Table 5. Band gap of some solids
Material	E_g (eV)
Ga0.995B0.005Se	1.96
TiB2	0
LuOs3B2	0
PrPt2B2C	0
B12As2	3.47
MgAlB4	0
RbBe2BO3F2	8.18
CuBS2	3.61
Ni3B	0
NbB2	0